Another example is Ga0.2In0.8P, with a band gap of 1.54 eV.

For Cd2P2Se6, the band gap is approximately 2.28 eV.

The band gap in Cs6Sn2Se4(PSe5)2 amounts to 2.09 eV.

The conduction band of P2Pd3S8 lies 2.12 eV above its valence band.

OsP4 is a narrow-gap material whose band gap is 0.4 eV.

Zn3P2 is a semiconductor whose band gap is 1.5 eV.

Th3P4 is a narrow-gap material whose band gap is 0.43 eV.

For Pb2P2Se6, E_g = 1.88 eV.

It takes 3.65 eV to lift an electron across the band gap of BaSn(PO4)2.

P (black) (E_g = 0.3 eV) is a narrow-gap material.